What is the gap of Li₃AlP₂? It is 2.75 eV.

LuAl₃ has a gap of 0 eV. It is a metal.

LiCAF ($E_g$ = 12.65 eV) is an insulator.

What is the gap of copper aluminum diselenide? It is about 2.67 eV.

Al₄SiC₄ is a semiconductor whose gap is approximately 2.5 eV.

NaAl(MoO₄)₂ ($E_g$ = 4.5 eV) is a wide-gap material.